PbFe0.5Nb0.5O3 possesses a band gap of 2.67 eV.

Ba2SrSc2Cu2S2O5 has a band gap of 3.12 eV.

For Li2ZrTeO6, the band gap is 4.06 eV.

How wide is the band gap in Sr0.95La0.05TiO3? It's 3.02 eV.